The band gap of CuGaSSe is about 2.08 eV.

The band gap is 2.15 eV in CsCuTeS3, against 1.65 eV in CuGa0.95In0.05Se2.

Cu0.645Ga0.615Ge0.38S2 has a band gap of 2.28 eV.